formula	value (experimental) [Fe fraction of the B sites]
SrFeO3 (Pm-3m, powder): Approximate Fe fraction x in SrSn1-xFexOy at which rising Sn content turns the cubic perovskite orthorhombic (Pbnm), that is with about 70% of the Fe replaced by Sn; samples with 10 to 60% of the Fe replaced by Sn (x = 0.9 to 0.4) are simple cubic	0.3